Values from experiment

When CaTaAlO5 (C2/c, powder) is measured, the unit cell is a = 6.676 Å, b = 8.955 Å, c = 7.349 Å.
Researchers measured C10H10Os (Pnma, 293 K) and found that its unit cell is a = 7.085 Å, b = 8.912 Å, c = 12.788 Å.
When HgPSe3 (C2/c) is measured, the unit cell is a = 6.545 Å, b = 11.377 Å, c = 13.61 Å.
Researchers measured Fe2.95Co7.05 (Im-3m) and found that its unit cell is a = 2.841 Å.
Researchers measured MgYb2Se4 (Fd-3m, powder) and found that its unit cell is a = 11.444 Å.
Researchers measured ScN (Fm-3m) and found that its unit cell is a = 4.509 Å, 11.46 Å³ per atom.
Researchers measured CuBiSCl2 (Cmcm, orthorhombic Cmcm) and found that its unit cell is a = 3.978 Å, b = 12.763 Å, c = 8.604 Å.
Researchers measured Sc2W3O12 (Pbcn, 300 K) and found that its unit cell is a = 13.326 Å, b = 9.581 Å, c = 9.671 Å, 18.16 Å³ per atom.
Researchers measured Ho2InGe2 (P4/mbm, 120 K) and found that its unit cell is a = 7.246 Å, c = 4.154 Å, 21.81 Å³ per atom.
When BaSrFe4O8 (P-31m) is measured, the unit cell is a = 5.446 Å, c = 8.082 Å, 14.83 Å³ per atom.
Researchers measured H12C5SN2 (C2/c, 100 K) and found that its unit cell is 8.94 Å³ per atom.
Researchers measured Mn3H2Se3O10 (P-1, 293 K) and found that its unit cell is 14.09 Å³ per atom.
Researchers measured LaVO4 (P21/c, 293 K) and found that its unit cell is 13.90 Å³ per atom.
Researchers measured InN (Fm-3m) and found that its unit cell is a = 4.532 Å, 11.64 Å³ per atom.
Researchers measured Dy4Te3N2 (P21/c) and found that its unit cell is a = 7.196 Å, b = 11.64 Å.
Researchers measured FeB4O7 (Cmcm) and found that its unit cell is a = 10.883 Å.